In the laboratory, La(P3Ru)4 (Im-3, powder) shows a bulk modulus of 170 GPa.
In the laboratory, PbCO3 (Pnma, powder) shows a bulk modulus of 63 GPa.
According to lab measurements, Sb2S3 (Pnma, powder, 300 K) has a bulk modulus of 27 GPa.
According to lab measurements, Fe0.91Ni0.09 (Im-3m, 300 K) has a bulk modulus of 147 GPa.
According to lab measurements, O (C2/m, at 8 K, from the isothermal compressibility) has a bulk modulus of 3.6 GPa.
According to lab measurements, CeNi (Cmcm, powder, 295 K) has a bulk modulus of 25 GPa.
According to lab measurements, HoPO4 (I41/amd, zircon, 300 K) has a bulk modulus of 152 GPa.
According to lab measurements, Zn(IO3)2 (P21, powder) has a bulk modulus of 22 GPa.
In the laboratory, FeCo (Im-3m, 300 K) shows a bulk modulus of 188 GPa.
According to lab measurements, TiO2 (Pnma) has a bulk modulus of 309 GPa.
According to lab measurements, TbVO4 (I41/a, powder) has a bulk modulus of 163 GPa.
In the laboratory, BP (F-43m, powder, zinc blende, 300 K) shows a bulk modulus of 174 GPa.
In the laboratory, LaFeO3 (Pnma) shows a bulk modulus of 172 GPa.
According to lab measurements, PbGa6Te10 (P3121, polycrystal) has a bulk modulus of 21 GPa.
According to lab measurements, Nb3Sn (Pm-3n, 300 K) has a bulk modulus of 154 GPa.
In the laboratory, ZnS (P63mc) shows a bulk modulus of 76 GPa.
In the laboratory, BAs (F-43m, zinc blende) shows a bulk modulus of 148 GPa.
According to lab measurements, MgO (Fm-3m) has a bulk modulus of 164 GPa.
In the laboratory, HgCr2Se4 (Fd-3m, powder) shows a bulk modulus of 78 GPa.
According to lab measurements, TaCrO4 (P42/mnm) has a bulk modulus of 181 GPa.
According to lab measurements, Au2S (Pn-3m, powder, cubic cuprite-type, 300 K) has a bulk modulus of 19 GPa.
In the laboratory, GdS (Fm-3m) shows a bulk modulus of 120 GPa.
According to lab measurements, NbV (Im-3m) has a bulk modulus of 154 GPa.
According to lab measurements, Mg3FeO4 (Fm-3m) has a bulk modulus of 162 GPa.
According to lab measurements, K(OsO3)2 (Fd-3m, powder, 295 K) has a bulk modulus of 154 GPa.
According to lab measurements, CeInCu2 (Fm-3m, powder, 295 K) has a bulk modulus of 97 GPa.
In the laboratory, Ta2NiSe5 (C2/c, powder, low-pressure C-centred phase (below 3 GPa), 300 K) shows a bulk modulus of 44 GPa.
According to lab measurements, Y2O3 (Ia-3) has a bulk modulus of 150 GPa.
In the laboratory, GeO2 (P3221) shows a bulk modulus of 42 GPa.
In the laboratory, Fe2O3 (R-3c, ceramic, corundum type (alpha)) shows a bulk modulus of 203 GPa.
According to lab measurements, ZnWO4 (P2/c, powder, wolframite) has a bulk modulus of 145 GPa.
In the laboratory, BP (F-43m, cubic zinc-blende, 300 K) shows a bulk modulus of 179 GPa.